TaSe2 is a metal (E_g = 0 eV).

The band gap of Ta5Si3 is 0 eV, as it is metallic.

Sr2Ta2O7 is known to have a band gap of 4.6 eV.

Ta2O5 possesses a band gap of 4.0 eV.

TaReSi has no band gap: it is a metal.

The band gap in RbTaN2 amounts to 2.5 eV.

TaIrSn has a band gap of approximately 2.4 eV.

BTa2 is a metal, with no band gap.

What is the band gap of KTaO3 (perovskite)? It is 3.57 eV.

Take the band gap of LiTa3(Bi2O7)2 to be 3.5 eV.